La2Au3Sn6 has no energy gap: it is a metal. AuMn is metallic, so its energy gap is 0 eV. For CaLiAu, the energy gap is zero. UAu2Al has no energy gap: it is a metal. CuAuSe4 exhibits an energy gap of about 0.52 eV. AuTl2 is a metal (Eg = 0 eV).